| composition | value [A], measured |
|---|---|
| VSe2 (P-3m1, powder, 295 K): Lattice constant c of 1T-VSe2 at a hydrostatic pressure of 0.2 GPa, room temperature (lowest-pressure point of the compression run) | 6.101 |